The gap in TlErP₂Se₆ amounts to 2.13 eV. For TlMo₆S₈, the gap is zero. What is the gap of InTl? It has none, as it is a metal. The gap of Bi₁₂TiO₂₀ is approximately 3.1 eV. Lanthanum titanium trioxide (LaTiO₃) is a narrow-gap material with a gap of about 0.2 eV. Ti₂Te₂P is metallic, so its gap is 0 eV. Going from ferrous orthotitanate (Fe₂TiO₄) to Sr₃Ti₂O₇, the gap rises from 2.12 eV to 3.2 eV. Another example is magnesium titanium trioxide (MgTiO₃), with a gap of approximately 3.7 eV. Another example is Dy₄Ti(SeO)₄, with a gap of around 0.31 eV.